Sr2InO3CuS has a 2.29 eV bandgap. The valence and conduction bands of CsHgNCl2O3 are separated by approximately 3.1 eV. Another example is Pr3IrO7, with a bandgap of around 0.5 eV. For cerium(III) vanadate, E_g = 1.8 eV. Going from CsAu(IO3)4 to RbBe2BO3F2, the bandgap rises from 2.6 eV to 8.18 eV. LN is a wide-gap material with a bandgap of 4.0 eV. The bandgap of Sr2CaMoO6 is 2.7 eV. Uranium(IV) oxide (UO2) possesses a bandgap of about 2.1 eV. Take the bandgap of silver bismuthate (AgBiO3) to be 0.87 eV.